AlPO4
Band gap: 8.1 eV

Y3Al5O12
Band gap: 6.5 eV

Bi2Ti2O7
Band gap: 3.0 eV

La4Se3O4
Band gap: 1.89 eV